NdInO3 has a wider gap (4.13 eV) than Nd4Se3O4 (1.87 eV). How wide is the gap in CsNdTa2O7? It's around 4.4 eV. The accepted value for the gap of NdTe2 is around 0.48 eV.